Some typical values of the band gap are 1.9 eV for AgInS₂ (chalcopyrite), 3.0 eV for Cs₂In₂Cl₆, 2.62 eV for Y₂InSbO₇, 0.1 eV for InAs0.4Sb0.6, 2.71 eV for InI₃ (P21/c), 2.8 eV for Ba₃In₂O₆, 0.89 eV for In2Cu0.9AgTe4, 0 eV for InMo₃Se₃, 1.46 eV for CuGa0.75In0.25Se2 and 0.62 eV for Ga0.917In0.083As0.079Sb0.921.